For Cu0.665Ga0.635Ge0.36S2, Eg = 2.28 eV.

The conduction band of Cu3Cd2In3S8 lies about 1.43 eV above its valence band.

What is the band gap of CuAlBrCl3? It is around 4.39 eV.

Cu0.88Ag0.1InTe2 is known to have a band gap of 0.96 eV.